Cs₂SnGeBr₆'s gap is 1.9 eV. Consider Cs2SnCl5.77Br0.23, which has a gap of 4.63 eV. Pb2.8SBr1.8I1.9 is a semiconductor. Its gap is approximately 2.29 eV. Take the gap of K₂PdBr₄ to be 1.82 eV. Bi₄BrI₃O₄ is a semiconductor. Its gap is 1.78 eV. For CsPb₂Br₅, the gap is 3.4 eV.